Consider Sr₂GeSe₄, which has a band gap of 2.0 eV. Li₄GeS₄'s band gap is 4.13 eV. Ge₅La is a metal ($E_g$ = 0 eV). Ga₄Pb₄GeS₁₂ possesses a band gap of 2.35 eV. Take the band gap of Cu₂CdGeS₄ to be approximately 2.05 eV. For ZnGa₂GeN₄, the band gap is about 3.02 eV. For GePb₄Se₅, the band gap is around 0.35 eV. Ba₃GeTeS₄ is a semiconductor with a band gap of 2.5 eV. CsSn0.28Ge0.72Br3 is characterized by a band gap of 2.3 eV. The accepted value for the band gap of CuAlGeSe₄ is 2.25 eV.